Table 4. Bandgap of some solids
Material	Eg (eV)
Y4Ti(SeO)4	0.32
Bi0.5Na0.5TiO3	3.3
Ti70Nb30	0
caesium titanium bromide (Cs2TiBr6)	1.8
Ti2S	0
lanthanum titanium trioxide (LaTiO3)	0.2